For Gd1.05Sc0.95Se3, the bandgap is 1.2 eV. ScV0.5P0.5O4 exhibits a bandgap of 3.46 eV.